Band gap
- LiGe2N3: 4.16 eV
- CH6BF4N3: 6.42 eV
- neptunium nitride: 0 eV
- CaMgZnN2: 2.45 eV
- C8H22N2O20: 4.01 eV
- tin nitride (Sn3N4): 1.55 eV
- aluminum nitride: 6.2 eV
- dimolybdenum nitride (Mo2N): 0 eV
- BaSiN2: 4.1 eV
- trisilicon tetranitride (Si3N4): 5.05 eV